EuAuAs
Band gap: 0 eV

GeAs
Band gap: 0.8 eV

Th₃As₄
Band gap: 0.43 eV

AsOsZr
Band gap: 0 eV

AsI₃(S₈)₃
Band gap: 2.31 eV

KSnAs
Band gap: 0.65 eV